Table 4. Band gap of some solids
Material	Eg (eV)
BaTa₂O₆	4.1
TeO₃	3.25